{"formula": "Pb2CoTeO6 (P21/c, powder, monoclinic ordered double perovskite, for Co, 5 K)", "source": "experimental", "ordered moment [μB]": 2.4}
{"formula": "DyNiGe (Pnma, powder, for Dy, 1.65 K)", "source": "experimental", "ordered moment [μB]": 7.5}
{"formula": "Co2Cr0.6Fe0.4Al (Fm-3m, L2_1 Heusler, partly disordered, for Fe)", "source": "experimental", "ordered moment [μB]": 2.6}
{"formula": "NdMnSi2 (Cmcm, give or take 0.2, at 2 K, by neutron diffraction, on a powder, for Mn)", "source": "experimental", "ordered moment [μB]": 2.3}
{"formula": "LaMn2Ge1.06Si0.94 (I4/mmm, ThCr2Si2-type tetragonal, for Mn, 29 K)", "source": "experimental", "ordered moment [μB]": 2.7}
{"formula": "Zr(FeGe)6 (P6/mmm, powder, for Fe, 2 K)", "source": "experimental", "ordered moment [μB]": 2}
{"formula": "YbSbPd (F-43m, for Yb, 0.05 K)", "source": "experimental", "ordered moment [μB]": 1.3}
{"formula": "MnSnAu (F-43m, for Mn)", "source": "experimental", "ordered moment [μB]": 3.8}
{"formula": "Y(MnSi)2 (I4/mmm, powder, for Mn, 80 K)", "source": "experimental", "ordered moment [μB]": 2.4}
{"formula": "CrRhAs (P-62m, powder, for Cr, 3.5 K)", "source": "experimental", "ordered moment [μB]": 2.2}
{"formula": "Co2Mn0.91Si0.93 (Fm-3m, film, 50 nm, (001) face, for Co, 300 K)", "source": "experimental", "ordered moment [μB]": 1.2}
{"formula": "BaCoSO (Cmcm, at 3.5 K, by neutron diffraction, on a powder, for Co)", "source": "experimental", "ordered moment [μB]": 2.8}